How wide is the band gap in BiCuOS0.5Se0.5? It's around 0.89 eV. The valence and conduction bands of Bi1.5Sb0.5Te1.7Se1.3 are separated by 0.24 eV. Bi2Te2Se is a narrow-gap material. Its band gap is about 0.3 eV. With a band gap of about 0.4 eV, LiMgBi is a narrow-gap material.